SrRbFe4As4 has no bandgap: it is a metal.

RbCuZrS3 is a semiconductor with a bandgap of approximately 1.44 eV.

With a bandgap of 0.95 eV, RbCuZrSe3 is a semiconductor.

What is the bandgap of RbEuAsS3? It is 2.0 eV.

RbTiPO5 is known to have a bandgap of 3.35 eV.

Rb1.54Cu0.77Ti7.23O16 has a 2.35 eV bandgap.

RbCu2VS4 is characterized by a bandgap of around 1.45 eV.

RbCuTeS3 exhibits a bandgap of 1.95 eV.

Another example is Rb2TeBr6, with a bandgap of 2.19 eV.

What is the bandgap of Rb3Cu8Se6? It has none, as it is a metal.